How wide is the forbidden gap in aluminium hydride? It's 3.72 eV.

Al0.4Ga0.6Sb is a semiconductor with a forbidden gap of approximately 1.16 eV.

The forbidden gap of ytterbium trialuminide is 0 eV, as it is metallic.

Hafnium trialuminide is a metal (E_g = 0 eV).

Copper aluminum selenide (CuAlSe2) is known to have a forbidden gap of 2.67 eV.

CdAlInS4 has a forbidden gap of 3.2 eV.